[measured] RbFeF3 (Pm-3m, by magnetisation and Mössbauer spectroscopy): Néel temperature = 102 K
[measured] GdPS (Pnma, roughly, by magnetisation, on a single crystal): Néel temperature = 7 K
[measured] PrGa2 (P6/mmm, by neutron diffraction and specific heat): Néel temperature = 7.2 K
[measured] CeRhSn2 (Cmcm, with ferromagnetic order below 1.7 K, by magnetisation and heat capacity, on a single crystal): Néel temperature = 3.65 K
[measured] NdB6 (Pm-3m, roughly): Néel temperature = 8 K
[measured] Ni3TeO6 (R3, roughly, by magnetometry, on a single crystal): Néel temperature = 52 K
[measured] EuPtAs (I41md, by heat capacity and magnetic susceptibility, on a single crystal): Néel temperature = 14.8 K
[measured] HoVO3 (Pnma, of the V moments, by thermal expansion, on a single crystal, for V): Néel temperature = 113 K
[measured] SmBi (Fm-3m, roughly, by magnetic susceptibility, on a single crystal): Néel temperature = 9 K
[measured] EuRhAl4Si2 (P4/mmm, of the Eu moments, to an incommensurate order, by heat capacity, on a single crystal, for Eu): Néel temperature = 11.7 K
[measured] DyIr2Si2 (P4/nmm, from the magnetic susceptibility, on a single crystal): Néel temperature = 9.4 K
[measured] Gd2Be2GeO7 (P-421m, roughly, by magnetic susceptibility and magnetisation, on a powder): Néel temperature = 1 K
[measured] ScMn6Ge6 (P6/mmm, by magnetic measurements): Néel temperature = 516 K
[measured] Ga12PdPr2 (P4/nbm, from magnetic measurements, on a single crystal): Néel temperature = 18 K
[measured] EuInPd (Pnma, by magnetic susceptibility): Néel temperature = 13 K
[measured] HoCrO4 (I41/a, by heat capacity, on a powder): Néel temperature = 24.8 K